What is the bandgap of LuNi4P2? It has none, as it is a metal.

Manganese selenophosphate (MnPSe3) is characterized by a bandgap of 2.27 eV.

Boron thiophosphate possesses a bandgap of about 3.3 eV.

Consider TlSbP2Se6, which has a bandgap of 1.68 eV.

Te2P2O9 has a 4.3 eV bandgap.

Mn3P is metallic, so its bandgap is 0 eV.

The accepted value for the bandgap of NaTePO5 is around 3.83 eV.

Aluminum orthophosphate is an insulator whose bandgap is 8.1 eV.

Ca2Cu6P5 is metallic, so its bandgap is 0 eV.

The bandgap of calcium pyrophosphate (Ca2P2O7) is 8.3 eV.